Ga₂Se₃ (sphalerite)
Bandgap: 1.98 eV

Er₃GaS₆
Bandgap: 3.08 eV